ErSi1.67 (P6/mmm, 295 K) | lab-measured | unit cell a = 3.798 Å, c = 4.088 Å
HgI2O6 (P21) | lab-measured | unit cell 15.72 Å³ per atom